Band gap
- CaFeSeO (Pnma): 1.83 eV
- FeTi: 0 eV
- K0.8Fe1.6Se2: 0.5 eV
- KFeS2: 0.35 eV
- Tm2Fe3Si5: 0 eV
- Dy(FeGe)2: 0 eV
- TaFeSb: 0.53 eV
- GaFeO3: 2.7 eV
- Fe2O3: 2.2 eV
- SrCsFe4As4: 0 eV